Ga3PO7 (R3m, 293 K) was studied experimentally, and its unit cell equals a = 7.9 Å, c = 6.76 Å.
Ca2B2O5 (P21/c, 293 K) was studied experimentally, and its unit cell equals 11.9 Å³ per atom.
BaAs3 (C2/m) was studied experimentally, and its unit cell equals b = 7.76 Å.
As measured, KNdSe2 (R-3m, 300 K) is found to have a unit cell of a = 4.31 Å.
As measured, Eu2ZnP2 (Cmc21, 200 K) is found to have a unit cell of a = 4.18 Å, b = 15.93 Å, c = 7.3 Å, 24.3 Å³ per atom.
CeI4O12 (P42/n) was studied experimentally, and its unit cell equals a = 9.9 Å, c = 5.32 Å, 15.3 Å³ per atom.
Rb3Au3Cl8 (C2/c) was studied experimentally, and its unit cell equals 29.3 Å³ per atom.
YEr(FeO3)2 (Pnma, 295 K) was studied experimentally, and its unit cell equals c = 5.28 Å.
B2Mo2Ir (Pnnm) was studied experimentally, and its unit cell equals a = 7.36 Å, b = 9.42 Å, c = 3.23 Å, 11.2 Å³ per atom.
KAuBr4 (P21/c, 293 K) was studied experimentally, and its unit cell equals 31.8 Å³ per atom.
As measured, H4C2SN4 (P21/c, 298 K) is found to have a unit cell of 10.8 Å³ per atom.
UCuPO (P4/nmm) was studied experimentally, and its unit cell equals a = 3.79 Å.
As measured, Rb2Ba(MoO4)2 (R-3m, powder, 298 K) is found to have a unit cell of c = 22.02 Å.
Te (P3221) was studied experimentally, and its unit cell equals a = 4.45 Å, c = 5.91 Å, 33.8 Å³ per atom.
As measured, BiFe0.7Sc0.3O3 (R3c, 5 K) is found to have a unit cell of a = 5.63 Å, c = 14.03 Å.
Rb2SrP2O7 (C2/c) was studied experimentally, and its unit cell equals 16.2 Å³ per atom.
TlAsS2 (P21/c) was studied experimentally, and its unit cell equals 25.9 Å³ per atom.
As measured, Pb3MgNb2O9 (Pm-3m) is found to have a unit cell of a = 4.04 Å.
Ta2MnZn2O8 (C2/c) was studied experimentally, and its unit cell equals a = 19.29 Å, b = 5.92 Å, c = 5.23 Å.
CuCN2 (Cmcm) was studied experimentally, and its unit cell equals a = 2.99 Å, b = 6.18 Å, c = 9.4 Å, 10.9 Å³ per atom.
As measured, Tb2Ir3Ga9 (Cmcm, orthorhombic Y2Co3Ga9 type, Cmcm setting, 293 K) is found to have a unit cell of a = 12.99 Å, b = 7.53 Å, c = 9.43 Å.
As measured, Sn2Ir (Fm-3m) is found to have a unit cell of a = 6.34 Å, 21.2 Å³ per atom.
As measured, VPt3 (I4/mmm) is found to have a unit cell of a = 3.86 Å, c = 7.82 Å, 14.6 Å³ per atom.
As measured, C4H9O2N3 (Pna21, 290 K) is found to have a unit cell of a = 11.95 Å, b = 5.35 Å, c = 9.53 Å, 8.5 Å³ per atom.